Reported measurements

- C23H12F3NO6S4 (P-1, 300 K): unit cell (experimental) a = 7.927 Å, b = 8.443 Å, c = 18.761 Å
- CsAl(MoO4)2 (P-3m1, 295 K): unit cell (experimental) a = 5.551 Å, c = 8.037 Å